Table 9. Energy gap of some solids
Material	E_g (eV)
LuGa5Co	0
Co2O3	1.8
Co2Ge	0
LiCoPO4	4.6
Ti3Co	0
KCo2As2	0
CoGe2	0
Co3B	0
CoHf2	0
Y3Co	0